Bi2MoO6
Energy gap: 2.7 eV

Bi0.3Sb1.7Te3
Energy gap: 0.2 eV

Si3(BiO3)4
Energy gap: 4.35 eV

bismuth telluride iodide (BiTeI)
Energy gap: 0.38 eV